The conduction band of Cs2SnCl4.25Br1.75 lies 3.77 eV above its valence band.

The band gap in CsSnBr0.99Cl2.01 amounts to about 2.42 eV.

Cs₂InAgBr₆ is known to have a band gap of 2.36 eV.

How wide is the band gap in CdBr₂? It's around 4.5 eV.